Experimental results

| compound | value [K per at.% Fe], experimental |
|---|---|
| VO2 (P42/mnm, polycrystal): Slope of the metal-insulator transition temperature of VO2 (metallic rutile above, V-V dimerised monoclinic insulator below) with nominal Fe content on the V site, per 1% of V replaced by Fe; positive means Fe raises the transition temperature from about 340 K, destabilising the rutile phase | 2.6 |